B₄Ir₄Tm is a metallic conductor, and has no bandgap. Zr0.75Nb0.25B2 is a metallic conductor, and has no bandgap. MgB₂ is a metallic conductor, and has no bandgap. B₆Si (E_g = 0.5 eV) is a semiconductor. B₆Th has a bandgap of 0 eV. It is a metal. For RbZn₂BO₃Cl₂, the bandgap is approximately 6.26 eV. ScB₂ has a bandgap of 0 eV. It is a metal. Another example is Bi₄B₂O₉, with a bandgap of about 3.02 eV. It takes approximately 5.3 eV to lift an electron across the bandgap of Ba₅(BO₃)₃F. MnB₂ is a metal (E_g = 0 eV).